The bandgap is 1.88 eV for Tl₃Bi₃(PS₄)₄ and 2.1 eV for Tl₄GeS₄.